| Material | E_g (eV) |
|---|---|
| Cd0.9Be0.1Te | 1.72 |
| CeCd3P3 | 0.75 |
| Cu2CdGeS2.4Se1.6 | 1.75 |
| Cd(SbO3)2 | 3.48 |